| Material | E_g (eV) |
|---|---|
| Li5GaSe4 | 3.2 |
| Li3N | 2.2 |
| LiNb3O8 | 3.71 |
| Li0.062Ni0.938O | 3.89 |
| Li2NiSn3S8 | 1.35 |
| Li4MgGe2S7 | 4.12 |